The band gap is 0.33 eV for Ca2NiOsO6 and 1.91 eV for KV3O8.